## Li2IrO3 (C2/m, monoclinic layered honeycomb): C2/m to dimerized P-1 phase
Measured results
value: 3.8 GPa

## Te (P3121): Pressure above which the band gap of trigonal Te has closed at room temperature, the crystal becoming a semimetal while still in the Te-I structure (the gap shrinks with rising pressure)
Measured results
value: 3 GPa

## BaMn2As2 (I4/mmm, powder, tetragonal ThCr2Si2-type, 300 K): isostructural electronic transition, insulating to metallic phase, from compressibility change
Measured results
value: 5 GPa

## ScVO4 (I41/amd, powder, zircon, 300 K): onset of zircon to scheelite on compression
Measured results
value: 8.7 GPa

## SiO2 (P3121, 873 K): Adiabatic bulk modulus (Hill average) of quartz after heating changes it from trigonal alpha (P3121/P3221) to hexagonal beta (P6222/P6422), at 600 °C. An absolute value, not a difference; up from 38.17 GPa in the same crystal as alpha-quartz at 19 °C
Measured results
value: 58.36 GPa

## Sb2O3 (Pccn, powder): Pressure above which orthorhombic Pccn Sb2O3 (valentinite) undergoes a first-order transition on compression; this study tentatively assigns the high-pressure phase to Pcc2, where other work assigns P21/c
Measured results
value: 15 GPa

## Ga2Au (Fm-3m): Approximate pressure at which the melting temperature of AuGa2 reaches its minimum: it falls as pressure rises from ambient up to this pressure, and rises beyond it
Measured results
value: 5.5 GPa